Measured properties

By experiment, one obtains for CeLiGe2 (Pnma, 200 K) a unit cell of c = 10.757 Å.
By experiment, one obtains for SmB2Rh3 (P6/mmm) a unit cell of a = 5.433 Å, c = 3.109 Å, 13.25 Å³ per atom.
By experiment, one obtains for Ti2.472Al1.512Si0.016 (P63/mmc) a unit cell of a = 5.769 Å, c = 4.628 Å.
By experiment, one obtains for SnC4H12S2Cl4 (P21/c, 173 K) a unit cell of 13.74 Å³ per atom.
Measurements on ZrHg3 (Pm-3m, powder) yield a unit cell of a = 4.365 Å.
By experiment, one obtains for GdCl3 (P63/m) a unit cell of a = 7.363 Å, c = 4.105 Å, 24.09 Å³ per atom.
Measurements on C52H46O4 (P-1, 100 K) yield a unit cell of a = 8.924 Å, b = 9.155 Å, c = 11.963 Å.
Measurements on Sr9Cr5O18 (Cmc21) yield a unit cell of a = 30.076 Å, b = 5.401 Å, c = 10.796 Å, 13.70 Å³ per atom.
Measurements on C3H9PO3N (P21/c, 110 K) yield a unit cell of 8.35 Å³ per atom.
By experiment, one obtains for Pr13Cd58 (P63/mmc, powder) a unit cell of a = 15.694 Å, c = 15.514 Å.
Measurements on C4H16B4N4 (C2/c, 100 K) yield a unit cell of a = 7.502 Å, b = 11.701 Å, c = 10.004 Å.
Measurements on K2Na3SiP3 (Pnma) yield a unit cell of a = 14.58 Å, b = 4.75 Å, c = 13.02 Å, 25.05 Å³ per atom.
By experiment, one obtains for Ca3Fe2Si3O12 (Ia-3d, 293 K) a unit cell of a = 12.064 Å, 10.97 Å³ per atom.
Measurements on AmSb (Fm-3m) yield a unit cell of a = 6.24 Å.
By experiment, one obtains for Ca2Fe22O33 (R32) a unit cell of a = 6.028 Å, c = 62.224 Å, 11.45 Å³ per atom.
Measurements on C6H7O3F (P212121, 150 K) yield a unit cell of a = 6.363 Å, b = 9.207 Å, c = 10.163 Å, 8.76 Å³ per atom.
By experiment, one obtains for Sr3Li6Nb2O11 (Pmma, 298 K) a unit cell of a = 10.583 Å, b = 8.31 Å, c = 5.828 Å, 11.65 Å³ per atom.
Measurements on PrCo4B (P6/mmm) yield a unit cell of a = 5.118 Å, c = 6.888 Å, 13.02 Å³ per atom.
Measurements on EuHI (P4/nmm, powder) yield a unit cell of c = 8.197 Å.
Measurements on C10H5ClO3 (P-1, 100 K) yield a unit cell of 10.95 Å³ per atom.
Measurements on BiMo6Cl15 (C2/c) yield a unit cell of 24.16 Å³ per atom.
Measurements on SnSb2Te4 (R-3m, trigonal layered R-3m, hexagonal setting, 300 K) yield a unit cell of a = 4.304 Å, c = 41.739 Å.
By experiment, one obtains for LaPdSi3 (I4mm, powder, tetragonal BaNiSn3-type, 300 K) a unit cell of a = 4.354 Å, c = 9.664 Å.
By experiment, one obtains for Rb2B3SbO8 (P21/c, 293 K) a unit cell of 13.16 Å³ per atom.